Table 7. Energy gap of some solids
Material	E_g (eV)
NiOOH	1.75
La3TaO7	4.6
NH4H2PO4	6.8
Li2O2	3.0